Table 7. Band gap of some solids
Material	E_g (eV)
NaBi(WO4)2	3.47
BaSrZnWO6	3.5